Band-gap energy
- FePS: 0.25 eV
- K2Ce(PO4)2: 2.46 eV
- PdPS: 1.4 eV
- PdP2: 0.65 eV
- Ca2P2O7: 8.3 eV
- Mg3P2: 1.6 eV
- WP2: 0 eV
- GaP: 2.26 eV
- RuP4: 0.38 eV
- CeRu4P12: 0.08 eV